Fe(IO3)3 has an energy gap of around 2.1 eV. For Zn(IO3)2, Eg = 3.9 eV.